Aluminum selenide (Al2Se3) is known to have a band gap of around 3.1 eV. It takes 0.41 eV to lift an electron across the band gap of Hg0.85Mn0.15Se. LaFS0.11Se0.89 has a 2.23 eV band gap. Take the band gap of K2EuSiSe5 to be 2.0 eV. YSeBO2 is known to have a band gap of 3.45 eV. The band gap in Ba3In2O5Cu2S0.5Se1.5 amounts to around 1.44 eV. For Gd4O4Se3, the band gap is around 1.46 eV. The band gap of Zn0.92Cd0.08Se is around 2.61 eV. It takes 1.86 eV to lift an electron across the band gap of Sr2GaO3CuSe. Take the band gap of SnS0.8Se1.2 to be about 1.53 eV.